Reported measurements

Mg0.5Fe2.5O4 (Fd-3m, inverse spinel, 300 K) was studied experimentally, and its unit cell equals a = 8.39 Å.
As measured, Cd5B3ClO9 (Cm, 296 K) is found to have a unit cell of 12.5 Å³ per atom.
B6O (R-3m, powder, rhombohedral, alpha-boron related, hexagonal setting) was studied experimentally, and its unit cell equals a = 5.38 Å, c = 12.32 Å.
As measured, RbCuUS3 (Cmcm, 153 K) is found to have a unit cell of c = 10.3 Å.
As measured, Na2ZnH4Se2O10 (P-1) is found to have a unit cell of 10.9 Å³ per atom.
RbLa9Ir4O24 (I4/m) was studied experimentally, and its unit cell equals a = 7.74 Å, c = 17.8 Å, 14.0 Å³ per atom.
As measured, C5H5ClN (P-1, 297 K) is found to have a unit cell of 11.4 Å³ per atom.
Li2ZnGeSe4 (Pc, 296 K) was studied experimentally, and its unit cell equals a = 6.55 Å, b = 6.86 Å.
LaI (P63/mmc) was studied experimentally, and its unit cell equals a = 3.93 Å, c = 9.71 Å, 32.5 Å³ per atom.
As measured, MgP4 (P21/c) is found to have a unit cell of 19.5 Å³ per atom.
As measured, Cr4As3 (Cm) is found to have a unit cell of 15.1 Å³ per atom.
Nb2Fe3Ga (P63/mmc) was studied experimentally, and its unit cell equals a = 4.9 Å.
C8H4Cl2N2 (C2/c, 120 K) was studied experimentally, and its unit cell equals a = 3.83 Å, b = 18.91 Å, c = 10.89 Å.
As measured, CuPH8C3NO3F2 (P21/c, 120 K) is found to have a unit cell of 9.3 Å³ per atom.
As measured, Y0.588Lu0.392Bi0.02VO4 (I41/amd) is found to have a unit cell of a = 7.08 Å, c = 6.27 Å.
As measured, Ag2Pt (Fm-3m) is found to have a unit cell of a = 4.01 Å.
SmPO4 (P21/c) was studied experimentally, and its unit cell equals 11.8 Å³ per atom.
As measured, HS2NCl2O4 (P21/c) is found to have a unit cell of 16.6 Å³ per atom.
As measured, Li2TlAu (F-43m) is found to have a unit cell of a = 6.55 Å, 17.6 Å³ per atom.
As measured, K5H3S5O14 (C2/m) is found to have a unit cell of 15.9 Å³ per atom.
As measured, TiO2 (P42/mnm) is found to have a unit cell of a = 4.59 Å, c = 2.96 Å, 10.4 Å³ per atom.
Fe2N0.636C0.204 (P-31m, 295 K) was studied experimentally, and its unit cell equals a = 4.76 Å, c = 4.4 Å.
K2IrCl6 (Fm-3m) was studied experimentally, and its unit cell equals a = 9.76 Å.
GaMo4S8 (F-43m) was studied experimentally, and its unit cell equals a = 9.74 Å.